The bandgap is 3.4 eV for CaLa2Ti3O10, 0 eV for RuTi, 3.7 eV for BaTi4O9, 2.97 eV for TiOF2, 2.81 eV for Ti0.95Zr0.05O2, 0 eV for NiTi, 0 eV for Ti2Co, 1.82 eV for TiSnO3, 0.93 eV for Ti3N4 and 3.36 eV for Sr2TiO3F2.